In4S5 has an energy gap of 0.9 eV. La2CuSbS5 (E_g = 2.06 eV) is a semiconductor.